For ZnGeGaN3, E_g = 3.03 eV. The forbidden gap of TiGe2 is 0 eV, as it is metallic. For ScPdGe, the forbidden gap is zero. The forbidden gap of EuGePt is 0 eV, as it is metallic.